Experimental results

formula	unit cell (experimental)
Th2Co7 (P63/mmc)	a = 5.03 Å, c = 24.62 Å, 14.98 Å³ per atom
NaLaSe2O6 (P21/c)	14.64 Å³ per atom
Na2Ti3O7 (P21/m)	12.16 Å³ per atom
C3H6O3N2 (P21/c, 300 K)	10.02 Å³ per atom
EuMnSbF (P4/nmm, powder)	a = 4.312 Å, c = 9.436 Å
Ge4Se9 (Pca21, 291 K)	a = 17.805 Å, b = 7.002 Å, c = 12.071 Å, 28.94 Å³ per atom
EuScO3 (Pnma)	a = 5.752 Å, b = 7.954 Å, c = 5.502 Å, 12.59 Å³ per atom
FeHO2 (Pmn21)	a = 2.994 Å, b = 4.432 Å, c = 4.937 Å, 8.19 Å³ per atom